Some typical values of the bandgap are 1.82 eV for Cs2Sn0.5Ti0.5Br6, 1.07 eV for TiS3, 0 eV for Ti3Se4, 3.1 eV for ZnTiO3, 3.08 eV for Ti0.99Cu0.01O2, 3.9 eV for La2TiZnO6, 3.9 eV for Ca2.5Sr0.5Ti2O7, 0.2 eV for LaTiO3, 3.37 eV for MgTi2(PO5)2 and 0 eV for Ti5S.